[measured] Mg0.32Zn0.68WO4 (P2/c, 293 K): unit cell = a = 4.687 Å, b = 5.705 Å, c = 4.924 Å
[measured] ZrS1.5Se0.5 (P-3m1): unit cell = c = 5.92 Å
[measured] SrVO2.93 (Pm-3m): unit cell = a = 3.841 Å
[measured] PrTiFe11 (I4/mmm, 295 K): unit cell = a = 8.601 Å, c = 4.789 Å
[measured] C3H7O4N (Pna21, 294 K): unit cell = a = 10.331 Å, b = 6.322 Å, c = 8.52 Å, 9.27 Å³ per atom
[measured] FeAs (Pnma): unit cell = a = 5.44 Å, b = 3.371 Å, c = 6.026 Å, 13.81 Å³ per atom
[measured] TmAuGe (P63mc): unit cell = a = 4.391 Å, c = 7.166 Å
[measured] Yb3Sn2Pd2 (Pbcm, 293 K): unit cell = a = 5.826 Å, b = 16.84 Å, c = 13.874 Å, 24.31 Å³ per atom
[measured] Al2VFe5 (Fm-3m, 50 K): unit cell = a = 5.76 Å
[measured] C7H4N2O2Se (P21, 273 K): unit cell = 12.51 Å³ per atom
[measured] Na2ZrGeO5 (P21/c): unit cell = 13.09 Å³ per atom
[measured] Au0.87Ru0.13 (Fm-3m, nanostructure): unit cell = a = 4.05 Å
[measured] Ra (Im-3m): unit cell = a = 5.148 Å, 68.22 Å³ per atom
[measured] Na2CdH4(SeO5)2 (P21/c): unit cell = a = 6.003 Å, b = 13.343 Å, c = 5.778 Å
[measured] AlBW (Cmcm, 293 K): unit cell = a = 3.202 Å, b = 13.906 Å, c = 3.102 Å
[measured] Ca2FeReO6 (P21/c, powder): unit cell = a = 5.403 Å, b = 5.528 Å
[measured] Mo0.26Pd0.74 (Fm-3m): unit cell = a = 3.897 Å
[measured] ZnCu2GeSe4 (I-42m, powder, 295 K): unit cell = a = 5.611 Å, c = 11.051 Å
[measured] TaCo3 (R-3m): unit cell = a = 5.186 Å, c = 18.87 Å, 12.21 Å³ per atom
[measured] ZnFe2O4 (Fd-3m, nanostructure): unit cell = a = 8.43 Å
[measured] URe2 (P63/mmc): unit cell = a = 5.433 Å, c = 8.561 Å, 18.24 Å³ per atom
[measured] MnSbPd2 (Fm-3m): unit cell = a = 6.424 Å, 16.57 Å³ per atom
[measured] C26H8F4N4S2 (P21/c, 294 K): unit cell = a = 7.961 Å, b = 7.08 Å, c = 19.113 Å
[measured] CaTiO3 (I4/mcm, 298 K): unit cell = a = 5.498 Å, c = 7.783 Å, 11.76 Å³ per atom